FeSi4P4
Band gap: 1.18 eV

FeTi
Band gap: 0 eV

Al(FeB)2
Band gap: 0 eV

BaFe2(PO4)2
Band gap: 1.5 eV

Ba3FeS4Cl
Band gap: 1.65 eV

NaIn0.9Fe0.1O2
Band gap: 2.8 eV

TlFeSe2
Band gap: 0.68 eV

BaZr0.96Fe0.04O3
Band gap: 3.4 eV

CeFe2Al10
Band gap: 0.06 eV

diiron trioxide
Band gap: 2.2 eV